## N2 (P63/mmc, 35.6 K): Latent heat absorbed when orientationally ordered cubic alpha-N2 (Pa-3, also described as P2_13) turns into hexagonal beta-N2 (P6_3/mmc) at about 35.6 K and low pressure: H(beta) minus H(alpha) per kg of nitrogen, positive meaning the cubic phase lies lower
Experimental results
value: 7.7 kJ/kg